CsSmGeSe4 has a band gap of approximately 2.2 eV. ZrGe is a metallic conductor, and has no band gap. Pb0.94Ge0.06Se and Cs2ZnGe3Te8 have band gaps of 0.28 and 1.07 eV, respectively.